Bandgap
- Sr2WO5: 4.0 eV
- Ca2.5Sr0.5Ti2O7: 3.9 eV